Some typical values of the bandgap are 2.6 eV for Mg3As2, 0 eV for LaOs4As12, 0 eV for SrNi5As3 and 0.77 eV for AuIn5Te8.